Hg₇InS₆Cl₅ is a semiconductor. Its bandgap is 2.54 eV.

C₁₈H₁₀Cl₂O₂S₂ has a bandgap of 2.08 eV.